The band gap in SrNb₂V₂O₁₁ amounts to approximately 2.01 eV. Nb₂PdSe₅ has a band gap of 0 eV. It is a metal. For NbS₃ (P21/m), the band gap is approximately 0.38 eV. The band gap of NbCl₅ is around 2.7 eV. The band gap of NbAs₂ is 0 eV, as it is metallic. Nb₅Se₄ has no band gap: it is a metal.